V2PbO6 is known to have an energy gap of about 2.6 eV.

Pb0.94Ge0.06Se possesses an energy gap of 0.28 eV.

The energy gap of Pb5(VO4)3Cl is 2.99 eV.

Pb7S2Br10 (E_g = 2.0 eV) is a semiconductor.